The band-gap energy is 4.75 eV for caesium cadmium chloride, 3.67 eV for Pb2NbO2(SeO3)2Cl, 3.65 eV for Gd3WO6Cl3, 0.39 eV for Gd2CCl2, 3.32 eV for Cs2SnI0.43Cl5.57 and 8.29 eV for rubidium chloride (RbCl).